KOs2O6 has no band gap: it is a metal. The valence and conduction bands of KGaSnS4 are separated by about 2.1 eV. Take the band gap of (K3I)SmB12(GaS4)3 to be approximately 2.35 eV. Another example is KSF, with a band gap of approximately 9.6 eV.